Gap
- Sr3Sc2Cu2Se2O5: 2.9 eV
- SrSiN2: 4.2 eV
- SrGeO3 (Pm-3m): 2.7 eV
- Ag2SrSiS4: 2.08 eV
- Sr2Co(BO3)2: 3.5 eV
- KSrCO3F: 6.36 eV